The gap of ZnGa2Te4 is around 1.35 eV. MnGa2S4 has a 3.47 eV gap. The accepted value for the gap of LiGaTe2 is 2.31 eV. The gap of GaMo3 is 0 eV, as it is metallic. For Nb5Ga3, the gap is zero. PbGa2S4 is a semiconductor. Its gap is approximately 2.38 eV.